Cs2SnCl5.6Br0.4
Gap: 3.87 eV

Cs2CdSn3Se8
Gap: 2.16 eV

CsSnIBr2
Gap: 1.65 eV

CsAgSe4
Gap: 1.63 eV

CsMgI3
Gap: 4.8 eV

CsSnCl2.7Br0.3
Gap: 2.71 eV